Eg(Ca6As1.01Sb0.99N2) = 1.5 eV.

LaOMnAs is a semiconductor with a bandgap of 1.07 eV.

The bandgap of arsenic trioxide is 4.0 eV.

AsRh is metallic, so its bandgap is 0 eV.

Trizinc diarsenide possesses a bandgap of 0.93 eV.

Arsenic (As) has a bandgap of 0.3 eV.

Cu3AsSe4 (I-42m) is a semiconductor with a bandgap of about 0.88 eV.

CaKFe4As4 is a metal (Eg = 0 eV).

The conduction band of CsEuAsS3 lies about 2.0 eV above its valence band.

The bandgap of In0.99Ga0.01As is 0.41 eV.